composition, source, elastic constant C11 [GPa]
"Ti0.98Ni1.02 (Pm-3m, 295 K)", experimental, 172
Tl3AsSe3 (R3m), experimental, 34
Pb3MgNb2O9 (Pm-3m), experimental, 156
AgAu3 (Fm-3m), experimental, 166
"V0.825Cr0.175 (Im-3m, 298 K)", experimental, 255
MnO (Fm-3m), experimental, 229
Ni (Fm-3m), experimental, 251
V2O5 (Pmmn), experimental, 220
CeO2 (Fm-3m), experimental, 403
Cr3Si (Pm-3n), experimental, 416
"NaI (Fm-3m, at 300 K, on a single crystal)", experimental, 30
"GaSe (P-6m2, 295 K)", experimental, 103
CdS (P63mc), experimental, 91
"Bi2Ga4O9 (Pbam, 295 K)", experimental, 143
"FeBiO3 (R3c, by acoustic pump-probe spectroscopy, on a single crystal)", experimental, 215
CsCdF3 (Pm-3m), experimental, 108
"Y (P63/mmc, 295 K)", experimental, 78
"ZrC (Fm-3m, roughly, at room temperature, from phonon dispersion curves)", experimental, 470
"ZrW2O8 (P213, alpha, cubic, 300 K)", experimental, 128
"GaSb (F-43m, 300 K)", experimental, 88
"Pt (Fm-3m, 300 K)", experimental, 349
"Fe (Im-3m, 300 K)", experimental, 233
"SiC (P63mc, 6-layer polytype, 300 K)", experimental, 501
"NaCl (Fm-3m, at 4.2 K, on a single crystal)", experimental, 57